The band gap is 3.4 eV for K2ZnSe2, 1.35 eV for ZnSc2Se4, 1.63 eV for Cu2ZnGeSe4, 1.01 eV for Cu1.95Zn1.1Sn0.96Se4, 2.12 eV for CsZnLaTe3 and 2.4 eV for BiZn2VO6.